Table 5. Gap of some solids
Material	$E_g$ (eV)
Cd0.277Hg0.723Te	0.2
Cd0.908Zn0.092Te	1.56
In4Te3	0.48
Pd1.25Te2	0